CoNi2S4
Energy gap: 0 eV

Pb3Sb8S15
Energy gap: 1.6 eV

K3Ta2AsS11
Energy gap: 2.21 eV

Pd16S7
Energy gap: 0 eV

palladium disulfide
Energy gap: 0.7 eV

CdGaInS4
Energy gap: 2.58 eV